BaCu3InS4
Band gap: 2.02 eV

Y3GaS6
Band gap: 2.88 eV